Some typical values of the band-gap energy are 2.3 eV for CdFe2O4, 0.14 eV for Cd0.245Hg0.755Te, 4.75 eV for CsCdCl3, 1.54 eV for Cd0.9482Zn0.0518Te, 2.5 eV for Li2CdGeSe4, 5.35 eV for RbCdCO3F, 3.06 eV for CsCdAuS2, 2.26 eV for K2Cd3Te4, 3.5 eV for CdI2 and 0.23 eV for Cd0.2995Hg0.7005Te.